Mg
Band gap: 0 eV

CsMg0.25W1.75O6
Band gap: 3.5 eV